InH5NOF4 (P-1) by measurement -> unit cell 9.39 Å³ per atom
PdPS (Pbcn) by measurement -> unit cell a = 13.304 Å, b = 5.678 Å, c = 5.693 Å
Ba4Bi3 (I-43d) by measurement -> unit cell a = 10.55 Å
Zn3WN4 (Pmn21, powder) by measurement -> unit cell a = 6.56 Å, b = 5.681 Å, c = 5.324 Å
Lu0.95Eu0.05NbO4 (C2/c) by measurement -> unit cell b = 10.845 Å
NH11PtC5O2SCl2 (P1, 130 K) by measurement -> unit cell 11.08 Å³ per atom
C6H5N5 (Cc, 298 K) by measurement -> unit cell 9.66 Å³ per atom
H4C3O (C2/m, 190 K) by measurement -> unit cell 8.25 Å³ per atom
Ca7Au3 (Pbca) by measurement -> unit cell a = 6.665 Å, b = 20.742 Å, c = 18.036 Å, 31.17 Å³ per atom
CsWF6 (R-3, powder) by measurement -> unit cell c = 8.3 Å
KHCS2O4F2 (P21/c, 294 K) by measurement -> unit cell 14.41 Å³ per atom
Sn0.92Fe0.08O2 (P42/mnm) by measurement -> unit cell a = 4.74 Å, c = 3.19 Å
Cd(SbO3)2 (P-31m, powder) by measurement -> unit cell a = 5.237 Å, c = 4.799 Å
Cu2.01Zn1.03Sn0.98Se4 (I-4) by measurement -> unit cell a = 5.698 Å, c = 11.349 Å
CoH10C4O8 (P21/c, 298 K) by measurement -> unit cell 8.95 Å³ per atom
Cs2Ga2Se5 (C2/c, powder, 293 K) by measurement -> unit cell a = 15.468 Å
H4C6IClO (P21/c, 150 K) by measurement -> unit cell 13.91 Å³ per atom
Al2SiO4.58F1.42H0.58 (Pnma) by measurement -> unit cell c = 4.662 Å
CuPO3F (P-1, 120 K) by measurement -> unit cell 13.04 Å³ per atom
La2H3Se (P-3m1, powder, 298 K) by measurement -> unit cell a = 4.139 Å, c = 6.96 Å
C7H8N4S (P21, 296 K) by measurement -> unit cell 10.49 Å³ per atom
YCuO2 (R-3m, 3-layer polytype, powder) by measurement -> unit cell a = 3.53 Å, c = 17.13 Å
HoAgSb2 (P4/nmm, polycrystal) by measurement -> unit cell a = 4.266 Å, c = 10.42 Å
C7H7Cl2CuNO (P-1, 297 K) by measurement -> unit cell 11.59 Å³ per atom
Sr3AlO4H (I4/mcm, powder) by measurement -> unit cell a = 6.756 Å, c = 11.157 Å
KC3O3 (Fddd, 100 K) by measurement -> unit cell a = 8.426 Å, b = 12.011 Å, c = 15.671 Å, 14.16 Å³ per atom
CoSb3 (Im-3) by measurement -> unit cell a = 9.118 Å, 23.69 Å³ per atom
C4H2N2S (P21/c, 163 K) by measurement -> unit cell 12.11 Å³ per atom
YAlPd2 (P63/mmc) by measurement -> unit cell a = 4.339 Å, c = 9.105 Å
Ga1.8Fe0.2O3 (C2/m, monoclinic beta) by measurement -> unit cell b = 3.056 Å
URu2Si2 (I4/mmm) by measurement -> unit cell c = 9.567 Å
CaO (Fm-3m, 298 K) by measurement -> unit cell a = 4.815 Å, 13.95 Å³ per atom